SnP2S6's gap is 2.3 eV.

Consider Cu2BaSnSe3S, which has a gap of about 1.55 eV.

The gap in cadmium metastannate (CdSnO3) amounts to about 3.0 eV.

The gap of U3Au3Sn4 is 0 eV, as it is metallic.

Li2SnS3 is characterized by a gap of approximately 2.38 eV.

The conduction band of PbSnS2 lies about 1.05 eV above its valence band.

For SnSe0.9Te0.1, Eg = 0.76 eV.

What is the gap of CsSnCl0.3Br2.7? It is around 1.87 eV.

K2Ag2SnSe4 has a 1.8 eV gap.

Eg(BaZnSnS4) = 3.25 eV.